La2S3 possesses a band gap of about 2.8 eV. BPS4 is a wide-gap material whose band gap is 3.3 eV. Consider Ba2As1.25Sb0.75S5, which has a band gap of around 1.82 eV. Going from HfS0.8Se1.2 to Ag2CdSiS4, the band gap rises from 1.54 eV to 2.56 eV. Ba3GeS5 possesses a band gap of 3.0 eV.